| Compound | $E_g$ (eV) |
|---|---|
| Pb₅S₂I₆ | 1.8 |
| CsPbBr2.7Cl0.3 | 2.36 |